Strontium tin oxide's bandgap is about 4.16 eV.

PtSn is a metal, with no bandgap.

Another example is Cs2SnBr4.25Cl1.75, with a bandgap of around 3.33 eV.

PdSn2 is metallic, so its bandgap is 0 eV.

With a bandgap of 0.7 eV, Si0.046Ge0.945Sn0.009 is a semiconductor.

For lithium orthothiostannate, E_g = 3.54 eV.